NiMnSb
Bandgap: 0 eV

Mn3As2H26S8N10
Bandgap: 2.46 eV

Cu2.05Mn0.98Sn0.99Se4
Bandgap: 1.21 eV

manganese monogermanide
Bandgap: 0 eV

Mn2Ga2S5
Bandgap: 1.58 eV

Mn0.55Zn0.45GeN2
Bandgap: 2.6 eV